The accepted value for the band gap of Bi12SiO20 is 3.25 eV.

With a band gap of 1.92 eV, PbBi2O6 is a semiconductor.

What is the band gap of PbBi2Te4? It is approximately 0.2 eV.

DyBi is metallic, so its band gap is 0 eV.